The band gap is 3.4 eV for Cs2SnCl2.35Br3.65, 2.7 eV for NbCl5, 6.56 eV for Ba2B5O9Cl, 2.77 eV for Cs2BiAgCl6, 7.0 eV for LaCl3 and 1.87 eV for CsSnCl0.3Br2.7.